For AgInO2, $E_g$ = 1.92 eV. Another example is AgBi3S5, with a bandgap of 0.6 eV.